Tl2SnHgSe4 (Eg = 1.26 eV) is a semiconductor.

It takes approximately 2.85 eV to lift an electron across the band gap of SmHfO2N.